{"formula": "Tl2TeCl6 (Fm-3m)", "source": "measured", "unit cell": "a = 10.107 Å, 28.68 Å³ per atom"}